Table 9. Band gap of some solids
Material	Eg (eV)
SrLa2Ti3O10	3.14
Y0.667Cu3Ti4O12	1.8
Fe10Ti10O35	2.5
Ti0.995V0.005O2	3.21
Rb1.54Cu0.77Ti7.23O16	2.35
Ti2Rh	0
titanium monosilicide (TiSi)	0
Cs2TiAg2S4	2.44
La5Ti2CuS5O7	1.9
yttrium titanium oxysulfide (Y2Ti2O5S2)	1.9